Experimental results

- KAgF4 (I4/mcm): unit cell (lab-measured) a = 5.9 Å, c = 11.15 Å, 16.17 Å³ per atom
- CrH5C6BrN2O4 (P21/c, 293 K): unit cell (lab-measured) 12.44 Å³ per atom
- RbCr5S8 (C2/m): unit cell (lab-measured) 18.40 Å³ per atom
- K2Zr7Cl18 (R-3): unit cell (lab-measured) a = 9.499 Å, c = 25.88 Å, 24.97 Å³ per atom
- Fe3PO4O3 (R3m, powder, rhombohedral, hexagonal setting, 295 K): unit cell (lab-measured) a = 8.004 Å
- ScP3O9 (I-43d): unit cell (lab-measured) a = 14.36 Å, 14.24 Å³ per atom
- Ag2NiInF7 (Imma, powder): unit cell (lab-measured) a = 7.499 Å, b = 10.622 Å, c = 7.822 Å
- H5C5BrNCl (P21/m, 295 K): unit cell (lab-measured) 13.26 Å³ per atom
- YbPd2Sn (Fm-3m, powder): unit cell (lab-measured) a = 6.657 Å
- Ca2RuO4 (Pbca, orthorhombic, insulating, Pbca setting, 100 K): unit cell (lab-measured) c = 11.789 Å
- NdH9C6O9F6 (P-1, 293 K): unit cell (lab-measured) 11.08 Å³ per atom
- CeTmS3 (Pnma, 193 K): unit cell (lab-measured) a = 16.459 Å, b = 3.97 Å, c = 21.091 Å
- H7C6N (Pna21, 120 K): unit cell (lab-measured) a = 9.352 Å, b = 9.793 Å, c = 5.765 Å, 9.43 Å³ per atom
- C13H8S (P21/c, 173 K): unit cell (lab-measured) 10.39 Å³ per atom
- ZrTe (P-6m2): unit cell (lab-measured) a = 3.763 Å, c = 3.862 Å, 23.68 Å³ per atom
- GaAs0.465P0.535 (F-43m): unit cell (lab-measured) a = 5.543 Å